Band gap
- Nb2Sn2O7: 2.3 eV
- EuNbO4: 4.73 eV